Measured properties

formula & method & Curie temperature [K] \\
\hline
GdCrO4 (I41/amd, of the Cr moments, by magnetisation and heat capacity, for Cr) & experiment & 21 \\
CrGeTe3 (R-3, by heat capacity, on a single crystal) & experiment & 66 \\
TbB2 (P6/mmm) & experiment & 151 \\
FeSb2Tb6 (P-62m, of the Tb moments, by resonant ultrasound spectroscopy, for Tb) & experiment & 253 \\
HoCo3B2 (P6/mmm, of the Ho moments, by magnetic measurements, for Ho) & experiment & 12 \\
MgCo2 (P63/mmc, with a change to antiferromagnetic order near 45 K, by magnetic measurements) & experiment & 321 \\
TbMn6Sn6 (P6/mmm, by neutron diffraction, on a single crystal) & experiment & 420 \\
MnSbPd2 (Fm-3m, on a chemically ordered alloy) & experiment & 247 \\
Dy5Ni2In4 (Pbam, of the Dy moments, with antiferromagnetic order at lower temperatures, for Dy) & experiment & 105 \\
Ba2NiUO6 (Fm-3m, of the Ni moments, by magnetic susceptibility and specific heat, on a polycrystal, for Ni) & experiment & 25 \\
Gd7Pd3 (P63mc, from magnetisation against temperature) & experiment & 336 \\
Mn4N (Pm-3m) & experiment & 750 \\
CrTe (P63/mmc, from the magnetisation's temperature dependence, on a single crystal) & experiment & 340 \\